K3Sm(AsS4)2 is characterized by a forbidden gap of 2.2 eV.

Another example is AsSBr, with a forbidden gap of around 2.5 eV.